For Li4SnS4, the band gap is 3.54 eV.

Li2ZrTeO6 is known to have a band gap of around 4.06 eV.

The band gap of LiF is approximately 13.7 eV.

The valence and conduction bands of Li3AlN2 are separated by about 4.4 eV.

Li2CoSn3S8 is known to have a band gap of approximately 1.36 eV.

What is the band gap of LiCu3TiS4? It is 2.23 eV.

The accepted value for the band gap of Li2PtO3 is 2.3 eV.

What is the band gap of Li2PdO3? It is 2.29 eV.

What is the band gap of Li? It has none, as it is a metal.

How wide is the band gap in LiInSe2? It's 2.86 eV.